| Crystal | Band gap (eV) |
|---|---|
| SiC (α) | 3.0 |
| H4Pb3C4Br4O4 | 3.71 |
| C18H42Bi2I9N3 | 2.02 |
| Cr3C2 | 0 |
| La2C3 | 0 |
| Mo3C2 | 0 |